Q: What elastic constant C13 has been measured for TeO2 (P43212, 0 K)?
A: 24.7 GPa.

Task: give the experimental result for Sn (I41/amd).
Answer: elastic constant C13 39.1 GPa

Task: give the experimental result for BeO (P63mc, at room temperature, on a single crystal).
Answer: elastic constant C13 88.5 GPa

Task: give the experimental result for ZnS (P63mc).
Answer: elastic constant C13 46 GPa

Task: give the experimental result for Mn0.98Mg0.01Ca0.01CO3 (R-3c).
Answer: elastic constant C13 76 GPa

Q: What elastic constant C13 has been measured for Co (P63/mmc, 300 K)?
A: 102.7 GPa.

Q: What elastic constant C13 has been measured for AlN (P63mc, film)?
A: 103 GPa.

Q: What elastic constant C13 has been measured for CaWO4 (I41/a, 4.2 K)?
A: 58.9 GPa.

Q: What elastic constant C13 has been measured for Sc (P63/mmc, 295 K)?
A: 29.4 GPa.

Task: give the experimental result for ZrAl3 (I4/mmm, 295 K).
Answer: elastic constant C13 49.1 GPa

Q: What elastic constant C13 has been measured for TeO2 (P41212, 303 K)?
A: 22.9 GPa.

Q: What elastic constant C13 has been measured for SiO2 (P3121, alpha-quartz (trigonal, point group 32), 303.15 K)?
A: 11.85 GPa.